| Material | Band-gap energy (eV) |
|---|---|
| As0.41P0.59 | 0.19 |
| SrP₂ | 1.3 |
| AsP | 0.23 |
| Li₃PO₄ | 8.0 |